Reported measurements

| formula | unit cell, measured |
|---|---|
| Nb3Se12I (P4/mnc) | a = 9.489 Å, c = 19.132 Å |
| CsTh2Se6 (Immm, 100 K) | a = 4.178 Å, b = 5.622 Å, c = 24.015 Å |
| EuAl4Si2Ir (P4/mmm, 295 K) | a = 4.194 Å, c = 8.269 Å, 18.18 Å³ per atom |
| H10PdC3N2Cl2O (P21/c, 293 K) | 10.22 Å³ per atom |